Values from experiment

When Cs3Cr2Br9 (P63/mmc, 296 K) is measured, the unit cell is a = 7.51 Å, c = 18.77 Å. When NpSi (Cmcm) is measured, the unit cell is a = 4.23 Å, b = 12.62 Å, c = 6.31 Å, 21.0 Å³ per atom. When NaAlSi2O6 (C2/c, 297 K) is measured, the unit cell is 10.0 Å³ per atom. Researchers measured Sr3Fe2Br2O5 (I4/mmm) and found that its unit cell is a = 3.95 Å, c = 25.41 Å, 16.6 Å³ per atom. Researchers measured NaSnN (P63mc, 220 K) and found that its unit cell is a = 3.33 Å, c = 10.89 Å, 17.4 Å³ per atom. When CdH4C4N6Cl2 (C2/c, 213 K) is measured, the unit cell is 13.5 Å³ per atom. Researchers measured Li3GaN2 (Ia-3) and found that its unit cell is a = 9.59 Å, 9.2 Å³ per atom. Researchers measured SiBr4 (Pa-3, 237 K) and found that its unit cell is a = 11.18 Å, 34.9 Å³ per atom. Researchers measured TiNiO3 (R-3, powder) and found that its unit cell is a = 5.03 Å, c = 13.81 Å. When PtCoO2 (R-3m, powder, delafossite, hexagonal setting) is measured, the unit cell is a = 2.82 Å, c = 17.81 Å. When ZrMo (Im-3m) is measured, the unit cell is a = 3.34 Å. Researchers measured ErAuPb (F-43m) and found that its unit cell is a = 6.69 Å. When LaAl3 (P63/mmc, powder) is measured, the unit cell is a = 6.66 Å, c = 4.61 Å. When Nd3TaO7 (Pnma) is measured, the unit cell is a = 7.66 Å, b = 10.9 Å, c = 7.5 Å, 14.2 Å³ per atom. When Cs2RbBiF6 (Fm-3m) is measured, the unit cell is a = 9.72 Å, 23.0 Å³ per atom. Researchers measured GdCo9Si4 (I4/mcm, polycrystal, 295 K) and found that its unit cell is a = 7.76 Å, c = 11.49 Å. When La3S4 (I-43d) is measured, the unit cell is a = 8.7 Å, 23.5 Å³ per atom. Researchers measured ScSe (Fm-3m) and found that its unit cell is a = 5.44 Å, 20.1 Å³ per atom. When La2Sn2O7 (Fd-3m, powder, cubic pyrochlore) is measured, the unit cell is a = 10.7 Å. When Sm2FeAl4Ge2 (I4/mmm, polycrystal) is measured, the unit cell is a = 4.18 Å. When C8H8O6Zn (C2/c, 100 K) is measured, the unit cell is 9.6 Å³ per atom. Researchers measured U2Fe21B6 (Fm-3m) and found that its unit cell is a = 10.77 Å. Researchers measured SbMo2S2 (P21/m) and found that its unit cell is 18.7 Å³ per atom. Researchers measured DySnPd2 (Fm-3m) and found that its unit cell is a = 6.72 Å, 19.0 Å³ per atom.